Reported measurements

By experiment, one obtains for Fe0.94O (Fm-3m) an elastic constant C12 of 121 GPa.
By experiment, one obtains for Kr (Fm-3m, 10 K) an elastic constant C12 of 2.84 GPa.
Measurements on GaN (F-43m, film, 515 nm, 295 K) yield an elastic constant C12 of 149 GPa.
Measurements on CsCl (Pm-3m, 300 K) yield an elastic constant C12 of 8.89 GPa.
Measurements on AgGaS2 (I-42d) yield an elastic constant C12 of 56 GPa.
By experiment, one obtains for MnO (Fm-3m) an elastic constant C12 of 120 GPa.
By experiment, one obtains for GdScO3 (Pnma) an elastic constant C12 of 123 GPa.
Measurements on Fe5.023Ga0.972C0.005 (Im-3m) yield an elastic constant C12 of 143.7 GPa.
By experiment, one obtains for LiF (Fm-3m, 300 K) an elastic constant C12 of 42 GPa.
Measurements on NaBr (Fm-3m, 300 K) yield an elastic constant C12 of 10.29 GPa.
Measurements on Mg (P63/mmc) yield an elastic constant C12 of 26.2 GPa.
By experiment, one obtains for Te (P3121) an elastic constant C12 of 8.45 GPa.
By experiment, one obtains for Mo3Sb5.5Te1.5 (Im-3m, cubic, 300 K) an elastic constant C12 of 70 GPa.
Measurements on Mg2SiO4 (Fd-3m) yield an elastic constant C12 of 112 GPa.
Measurements on Zr (P63/mmc) yield an elastic constant C12 of 74 GPa.
Measurements on Ag (Fm-3m) yield an elastic constant C12 of 91.8 GPa.